Values from experiment

- NaI (Fm-3m, 298.15 K): Poisson's ratio (measured) 0.25
- LaNi5 (P6/mmm): Poisson's ratio (measured) 0.31
- ZrB2 (P6/mmm, polycrystal): Poisson's ratio (measured) 0.11
- Ti2AlC (P63/mmc, polycrystal): Poisson's ratio (measured) 0.19
- LaNi4Al (P6/mmm): Poisson's ratio (measured) 0.31
- Ti2SnC (P63/mmc): Poisson's ratio (measured) 0.24
- Mg2.99Y0.01Sb2 (P-3m1): Poisson's ratio (measured) 0.32
- SiO2 (P41212): Poisson's ratio (measured) -0.164
- Ce (Fm-3m, polycrystal, 295 K): Poisson's ratio (measured) 0.24
- TiC (Fm-3m): Poisson's ratio (measured) 0.17
- Nb2O5 (P2/m, polycrystal, 295 K): Poisson's ratio (measured) 0.32
- RbI (Fm-3m, 298.15 K): Poisson's ratio (measured) 0.309